Table 1. Band gap of some solids
Material	E_g (eV)
Cs2BiAgCl6	2.77
Cs2TiBr2I4	1.04
Cs2TeI6	1.5
CsSnBrCl2	2.42
Cs1.96K0.04AgBiBr6	1.75
Cs2Au2Br6	1.6